Some typical values of the energy gap are 0 eV for UAu₂Si₂, 0.6 eV for gold monoselenide, 0 eV for YGeAu and 2.6 eV for NaAu(IO₃)₄.